What is the gap of CsCdSmSe3? It is 2.47 eV.

With a gap of approximately 2.04 eV, Cs2MgGe3Se8 is a semiconductor.

The gap in caesium antimony iodide (Cs3Sb2I9) amounts to about 2.04 eV.

What is the gap of CsHgNCl2O3? It is approximately 3.1 eV.

For Cs2HgSn3S8, the gap is 2.72 eV.

E_g(cesium palladium(IV) bromide) = 1.6 eV.

Cs2HgSe2(H2O)2 possesses a gap of 2.4 eV.

Another example is Cs2CdGe3S8, with a gap of approximately 3.38 eV.

CsTl0.9Cl3 has a 2.5 eV gap.

For Cs2SnAs2Se9, the gap is approximately 1.45 eV.